For ZnSc2Se4, $E_g$ = 1.35 eV. Ho4O4Se3 exhibits a band gap of around 1.34 eV. $E_g$(CsGaSe3) = 2.17 eV. The accepted value for the band gap of BaBiSe3 is 0.9 eV. Nb2PdSe5 has a band gap of 0 eV. It is a metal. Going from InSbSe3 to CsCdSmSe3, the band gap rises from 1.1 eV to 2.47 eV. The band gap in Ga2SeTe2 amounts to about 1.27 eV. Ga0.85In0.15Se possesses a band gap of about 1.89 eV. For CdSe0.4Te0.6, $E_g$ = 1.4 eV.